The valence and conduction bands of CuGa0.95In0.05Se2 are separated by approximately 1.65 eV. For BaSe3, the forbidden gap is 1.6 eV. Take the forbidden gap of Ba3Sc2Ag2Se2O5 to be around 2.58 eV. Gd4Ti(SeO)4 is a narrow-gap material with a forbidden gap of 0.38 eV. How wide is the forbidden gap in Tl3AsSe3? It's approximately 1.3 eV. CuGaSSe is characterized by a forbidden gap of approximately 2.08 eV.